Some typical values of the band gap are 0 eV for hafnium diboride, 0 eV for hafnium (Hf), 0 eV for Hf5Re24 and 2.27 eV for Ta0.5Hf0.5N0.5O1.5.